TeO3 possesses a forbidden gap of approximately 3.25 eV. Sc6OsTe2 is metallic, so its forbidden gap is 0 eV. Eg(Ag3AuTe2) = 0.58 eV. Cd0.99Be0.01Te is characterized by a forbidden gap of approximately 1.53 eV. Bi2Te2Se's forbidden gap is approximately 0.3 eV. Consider La2TeO6, which has a forbidden gap of approximately 4.3 eV. ZnIn2Te4 (Eg = 1.4 eV) is a semiconductor. The valence and conduction bands of PbFe2Te4 are separated by 0.55 eV. For Te, the forbidden gap is 0.33 eV. Another example is SnSe0.8Te0.2, with a forbidden gap of around 0.6 eV.